| Compound | Bandgap (eV) |
|---|---|
| Li₂NiSn₃S₈ | 1.35 |
| LaNi₄Cu | 0 |
| NiNb₂O₆ | 2.2 |
| NbNi₂Sn | 0 |